Reported measurements

Experiments find that Ce7Rh3 (P63mc) has a Curie temperature of 6.8 K. Experiments find that UIr (P21) has a Curie temperature of 46 K. Experiment gives Dy5Ni2In4 (Pbam, of the Dy moments, with antiferromagnetic order at lower temperatures, for Dy) a Curie temperature of 105 K. Experiment gives Er2Rh3Si (R-3m, roughly, by magnetic susceptibility, on a polycrystal) a Curie temperature of 18 K. Experiment gives TbScGe (I4/mmm, by magnetisation and specific heat, on a polycrystal) a Curie temperature of 250 K. Experiments find that Cr3Te4 (C2/m) has a Curie temperature of 329 K. Experiment gives PuAs (Fm-3m, by neutron diffraction, on a single crystal) a Curie temperature of 123 K. Experiments find that HfCo2Sn (Fm-3m, by magnetometry, on a polycrystal) has a Curie temperature of 432 K.